The valence and conduction bands of Y2Ti2O5S2 are separated by 1.9 eV. Cs2Sn0.5Ti0.5Br6 is a semiconductor whose band gap is approximately 1.82 eV. For Ti3Co, the band gap is zero. K2Ti6O13 has a band gap of 3.5 eV.